It takes around 1.72 eV to lift an electron across the band gap of Sr2Sb2Se3O2.

The accepted value for the band gap of Sc2Se3 is approximately 2.13 eV.

$E_g$(ZrSe2) = 1.2 eV.

The band gap of NaK3Sn3Se8 is 2.2 eV.

For Sb2Se3, the band gap is approximately 1.2 eV.

CuCd2InSe4 exhibits a band gap of 1.05 eV.

IrSe2 possesses a band gap of around 1.0 eV.

The band gap in Cd5Te4Se amounts to around 1.43 eV.

The accepted value for the band gap of WSe2 is 1.2 eV.

Another example is GaTe0.6Se0.4, with a band gap of approximately 1.78 eV.